Experimental results

Measurements on EuC6 (P63/mmc, powder) yield a unit cell of a = 4.319 Å, c = 9.761 Å. By experiment, one obtains for Na5TbMo4O16 (I41/a) a unit cell of a = 11.409 Å, c = 11.453 Å, 14.33 Å³ per atom. Measurements on EuC2 (C2/c, powder, 298 K) yield a unit cell of a = 7.008 Å, b = 4.41 Å, c = 7.593 Å. By experiment, one obtains for C24H16F3I3N2 (Pbca, 173 K) a unit cell of a = 7.42 Å, b = 17.83 Å, c = 35.892 Å. By experiment, one obtains for Eu4As2O (I4/mmm) a unit cell of a = 4.792 Å, c = 16.193 Å, 26.57 Å³ per atom. Measurements on V2Ge0.8As0.2C (P63/mmc, 293 K) yield a unit cell of a = 3.019 Å, c = 12.111 Å. By experiment, one obtains for RbPO2F2 (Pnma) a unit cell of a = 8.165 Å, b = 6.464 Å, c = 7.786 Å, 17.12 Å³ per atom. By experiment, one obtains for ErH12C6NO8 (P21, 290 K) a unit cell of 9.68 Å³ per atom. Measurements on C22H27N2S (P-1, 99 K) yield a unit cell of 9.36 Å³ per atom. By experiment, one obtains for LiCrO2 (R-3m) a unit cell of a = 2.898 Å, c = 14.423 Å. By experiment, one obtains for Ca4TiN4 (P-1) a unit cell of a = 5.976 Å, b = 6.013 Å, c = 8.988 Å. By experiment, one obtains for YPo (Fm-3m) a unit cell of a = 6.251 Å. By experiment, one obtains for La2Au (Pnma, 295 K) a unit cell of c = 9.504 Å. By experiment, one obtains for SmRu2Al10 (Cmcm, orthorhombic YbFe2Al10-type) a unit cell of a = 9.109 Å, b = 10.246 Å. By experiment, one obtains for Y4PtGa12 (Im-3m) a unit cell of a = 8.53 Å. By experiment, one obtains for BaLaI4 (C2/c, 293 K) a unit cell of b = 15.04 Å. Measurements on EuGaSi (P6/mmm) yield a unit cell of a = 4.169 Å, c = 4.554 Å. By experiment, one obtains for KBO2 (R-3c) a unit cell of a = 12.76 Å, c = 7.316 Å, 14.33 Å³ per atom. Measurements on Na6MnTe4 (P63mc) yield a unit cell of a = 10.14 Å, c = 7.748 Å. Measurements on CdPH5C2O4 (Pmn21, 100 K) yield a unit cell of a = 5.902 Å, b = 9.779 Å, c = 4.99 Å, 11.08 Å³ per atom. By experiment, one obtains for Ga2H6C3P3O9 (P-1) a unit cell of 10.91 Å³ per atom. By experiment, one obtains for ZnPbO3 (R3c, powder) a unit cell of a = 5.416 Å, c = 14.332 Å. Measurements on C15H18N8NiO4 (P-1, 291 K) yield a unit cell of 9.67 Å³ per atom. Measurements on NaCuUSe3 (Cmcm) yield a unit cell of a = 4.048 Å, b = 13.407 Å, c = 10.601 Å.